Experimental results

CrTe (P63/mmc, nanostructure, 37 nm): Ferromagnetic Curie temperature of a single (0001) CrTe crystal 37 nm thick, from the anomalous Hall effect; a 20 micrometre bulk crystal gave 330 K by measurement -> value 360 K
Tb (P63/mmc): Helical antiferromagnet to ferromagnet transition temperature of a Tb single crystal at zero stress, the reference for uniaxial tension along [0001] by measurement -> value 226.5 K
Eu(CoP)2 (I4/mmm, powder): Neel temperature of the antiferromagnetic (presumably helical) order of Eu in EuCo2P2 with 10% of Co replaced by Ni, down from 67.9 K undoped by measurement -> value 65.5 K
Sr3CdIrO6 (R-3c, powder): Antiferromagnetic ordering (Neel) temperature of unsubstituted Sr3CdIrO6, the x = 0 end member of Sr3Cd(1-x)Mg(x)IrO6 by measurement -> value 22 K
CuGeO3 (Pmma): Neel temperature (long-range antiferromagnetic order on the undimerized lattice) of CuGeO3 with 3.2% of the Cu replaced by Mg by measurement -> value 4.2 K
MnFe2Si (Fm-3m, polycrystal): Ferromagnetic Curie temperature of undoped Fe2MnSi, the Ga-free reference of the series Fe2MnSi1-xGax (Ga on the Si site) by measurement -> value 224 K
FePd3 (Pm-3m): Approximate drop in the ferromagnetic Curie temperature when Pd3Fe goes from L12 order (Pm-3m) to the chemically disordered fcc phase (A1, Fm-3m); positive means the disordered phase is lower by measurement -> value 15 K
LiNbO3 (R-3): Ferroelectric Curie temperature of LiNbO3, at which the polar R3c structure turns into the paraelectric R-3c structure on heating (the R-3 ilmenite form is not involved) by measurement -> value 1415 K
CeTe2 (P4/nmm): Néel temperature (long-range antiferromagnetic order) of CeTe2-x with Te vacancies, x = 0.15-0.18; the temperature itself, not a shift by measurement -> value 4.3 K
V (Im-3m): Melting temperature of bcc vanadium under a static pressure of 32 GPa (onset of melting on heating; 2183 K at ambient pressure) by measurement -> value 2930 K
Cr (Im-3m, polycrystal): Néel temperature of commensurate spin-density-wave antiferromagnetic order in Cr with 15.3 at.% Re, from neutron powder diffraction by measurement -> value 560 K
GeTe (R3m, powder): Temperature at which ferroelectric rhombohedral (R3m) GeTe turns into the paraelectric cubic rocksalt phase on heating at ambient pressure (endothermic peak) by measurement -> value 699 K
MnPS3 (C2/m, powder): Néel temperature (antiferromagnetic order) of MnPS3 with 25% of the Mn replaced by Co; Co lowers it from the undoped value, and this is the minimum across the Mn-Co series by measurement -> value 36 K
MnPPt5 (P4/mmm): Néel temperature of the canted A-type antiferromagnetic order with no P replaced by As (x = 0, MnPt5P) by measurement -> value 188 K
Cu (Fm-3m): Melting temperature of copper under a pressure of 97 GPa, the top of the measured melting curve (the temperature itself, not its rise from ambient pressure) by measurement -> value 3800 K
Al2CuO4 (Fd-3m, nanostructure): Approximate temperature of the peak in zero-field-cooled magnetization (100 Oe) of CuAl2O4 with 30% of the Cu replaced by Fe (Fe0.3Cu0.7Al2O4); no hysteresis loop is seen, and spin-glass freezing was not established by measurement -> value 10 K